Forbidden gap
- Na2GeSe3: 2.6 eV
- Na2Ta4O11: 4.3 eV